Some typical values of the gap are 1.57 eV for Li0.2Na0.8AsSe2, 3.87 eV for trilithium vanadate (Li₃VO₄), 11.0 eV for LuLF, 7.56 eV for lithium metaborate, 2.17 eV for Li₂MnO₃ and 4.9 eV for LiH₃(SeO₃)₂.